| Compound | Energy gap (eV) |
|---|---|
| lithium platinate | 2.3 |
| gadolinium aluminium borate (GdAl₃(BO₃)₄) | 7.08 |